The bandgap in Hf3Fe(CuS4)2 amounts to 0.22 eV. The bandgap is 1.36 eV in Cu2.07Zn1.06Ge0.86Si0.10Se4, against 0.9 eV in Cu2HgSnS4. The valence and conduction bands of Cu3NbS3.2Se0.8 are separated by about 2.43 eV.